LaCu₅ is a metal, with no energy gap. Cu₂MgSiS₄ has an energy gap of 3.2 eV. Take the energy gap of Cu₃PSe₄ to be around 1.35 eV. The energy gap of Ba3Sc0.5In1.5O5Cu2S2 is around 2.09 eV. Another example is CuInS0.8Se1.2, with an energy gap of 1.09 eV. What is the energy gap of CeCu₂Si₂? It has none, as it is a metal. Cu₂NiSnSe₄ has a 1.1 eV energy gap. YCuTe₂ exhibits an energy gap of around 0.6 eV. Consider Cu₃BiS₃, which has an energy gap of 1.2 eV. Cu₂ZnGeS₄ (orthorhombic) is a semiconductor. Its energy gap is 2.1 eV.